CaGa2S4's energy gap is about 4.2 eV.

The energy gap of CeTmS3 is approximately 1.3 eV.

ScMo6S8 has no energy gap: it is a metal.

Consider Sn3Se5S, which has an energy gap of about 1.41 eV.

With an energy gap of around 2.0 eV, HgIn2S4 is a semiconductor.

For Cs4GeP4S12, the energy gap is 3.1 eV.